Bandgap
- Ba2InSbSe5: 1.92 eV
- BaPd(SeO3)2: 2.15 eV
- BaPb3: 0 eV
- BaSi2O2N2: 6.6 eV
- BaRu4Sb12: 0 eV
- Ba5(BO3)3F: 5.3 eV
- Ba2YGaTe5: 1.08 eV
- Ba2Bi3: 0 eV
- BaLa4Ti4O15: 3.85 eV
- Ba3SiSe5: 2.58 eV